Reported measurements

compound, source, value [kG]
"CaFe(SiO3)2 (C2/c, powder, 2 K): Critical applied field at 2 K for the onset of the metamagnetic transition, from the antiferromagnetic state towards parallel Fe spins", experimental, 42.5